{"formula": "Mn3CuN0.95 (Pm-3m, 295 K)", "source": "measured", "unit cell": "a = 3.907 Å"}
{"formula": "C2H10N2OS3W (P21/c, 293 K)", "source": "measured", "unit cell": "b = 10.792 Å"}
{"formula": "Er2Mn2O7 (Fd-3m, powder)", "source": "measured", "unit cell": "a = 9.87 Å"}
{"formula": "P4Pb3O13 (P-1)", "source": "measured", "unit cell": "13.81 Å³ per atom"}
{"formula": "Co2MnSi (Fm-3m, powder, L2_1 Heusler)", "source": "measured", "unit cell": "a = 5.64 Å"}
{"formula": "Mn2SnC9BrO9 (P21/c)", "source": "measured", "unit cell": "17.22 Å³ per atom"}
{"formula": "Sr2TiFeO6 (Pm-3m)", "source": "measured", "unit cell": "a = 3.899 Å"}
{"formula": "CuRh2O4 (I41/amd, powder, tetragonally distorted spinel, 300 K)", "source": "measured", "unit cell": "a = 6.177 Å, c = 7.902 Å"}
{"formula": "CoH2SO5 (C2/c)", "source": "measured", "unit cell": "9.86 Å³ per atom"}
{"formula": "Ti4Ni2C (Fd-3m, 296 K)", "source": "measured", "unit cell": "a = 11.323 Å"}
{"formula": "Sc4C3 (I-43d)", "source": "measured", "unit cell": "a = 7.207 Å"}
{"formula": "Na2MoO4 (Fd-3m, 298 K)", "source": "measured", "unit cell": "a = 9.108 Å"}
{"formula": "UMnC2 (Pnma)", "source": "measured", "unit cell": "b = 3.172 Å, c = 10.74 Å"}
{"formula": "Na5LiMo9O30 (Fdd2, 298 K)", "source": "measured", "unit cell": "a = 7.193 Å, b = 37.159 Å, c = 17.925 Å, 13.31 Å³ per atom"}
{"formula": "KZnSb (P63/mmc)", "source": "measured", "unit cell": "a = 4.54 Å, c = 10.5 Å, 31.24 Å³ per atom"}
{"formula": "ScP3O9 (I-43d)", "source": "measured", "unit cell": "a = 14.39 Å, 14.33 Å³ per atom"}